VC0.5 is a metal, with no gap.

The gap in CoC₂(SN)₂ amounts to 3.2 eV.

How wide is the gap in silver carbonate (Ag₂CO₃)? It's around 2.5 eV.

For PuB₂C, the gap is zero.